- BaHo2CuO5 (Pnma): unit cell (lab-measured) a = 12.182 Å, b = 5.663 Å, c = 7.134 Å, 13.67 Å³ per atom
- Cs3Bi (Fm-3m, powder): unit cell (lab-measured) a = 9.31 Å
- YNi2B2C (I4/mmm, polycrystal): unit cell (lab-measured) a = 3.528 Å, c = 10.546 Å
- Ba2GeSb4S10 (P42/mbc, 293 K): unit cell (lab-measured) a = 11.312 Å, c = 13.638 Å, 25.66 Å³ per atom